Reported measurements

According to lab measurements, Pu (P21/m, from the heat capacity) has a Sommerfeld coefficient of 17 mJ/(mol K²). In the laboratory, Ce2Re3Si5 (P4/mnc, from 2 to 8 K, from the heat capacity, on a single crystal) shows a Sommerfeld coefficient of 39 mJ/(mol K²). In the laboratory, Ga3Pu (P63/mmc, by specific heat measurements) shows a Sommerfeld coefficient of 220 mJ/(mol K²). According to lab measurements, CrSb (P63/mmc, from 0.45 to 20 K, from the heat capacity, on a single crystal) has a Sommerfeld coefficient of 4 mJ/(mol K²). According to lab measurements, SrSn4 (Cmcm, roughly, from the low-temperature heat capacity, on a single crystal) has a Sommerfeld coefficient of 9.7 mJ/(mol K²). According to lab measurements, LaOs4Sb12 (Im-3, below 4 K, by thermal-relaxation calorimetry, on a single crystal) has a Sommerfeld coefficient of 54 mJ/(mol K²). In the laboratory, CeCoGe3 (I4mm) shows a Sommerfeld coefficient of 32 mJ/(mol K²).